What is the bandgap of Ce3Sn7? It has none, as it is a metal.

The bandgap of Ce2Ni3Si5 is 0 eV, as it is metallic.

Take the bandgap of CeRu4P12 to be 0.08 eV.

CePd2In has no bandgap: it is a metal.